Forbidden gap
- BaZrO3: 5.3 eV
- EuCu3Fe4O12: 0.12 eV